NdCoO3 (Pnma, powder, orthorhombic perovskite, Pnma setting, 300 K) by measurement -> unit cell a = 5.33 Å, b = 7.55 Å, c = 5.35 Å
Cs4K2CuSi2O8 (P42/mnm) by measurement -> unit cell a = 10.41 Å, c = 6.09 Å, 19.4 Å³ per atom
SbOF (Pnma) by measurement -> unit cell a = 8.87 Å, b = 4.1 Å, c = 5.48 Å, 16.6 Å³ per atom
PbSe0.258S0.742 (Fm-3m) by measurement -> unit cell a = 6 Å
IrS3Cl11 (P21/c) by measurement -> unit cell 26.0 Å³ per atom
Rb5GeP3 (Pnma) by measurement -> unit cell a = 13.97 Å, b = 5.58 Å, c = 15.26 Å, 33.0 Å³ per atom
Na3PuO4 (Fmmm, powder, 295 K) by measurement -> unit cell c = 13.3 Å
Hg2BrN (P63/mmc) by measurement -> unit cell a = 6.65 Å, c = 11.19 Å